| Crystal | Band-gap energy (eV) |
|---|---|
| Ge8Sb2Te11 | 0.58 |
| ZnSnSb2 | 0.4 |
| KHgSb | 0.2 |
| Ba2AsSbSe5 | 1.43 |
| Ti3Sb | 0 |
| CaSb2 | 0 |
| Ba3SnSb2Se8 | 0.97 |
| Ti0.95Sb0.05O2 | 3.1 |
| Pb7Sb8S19 | 1.4 |
| PtSb2 | 0.1 |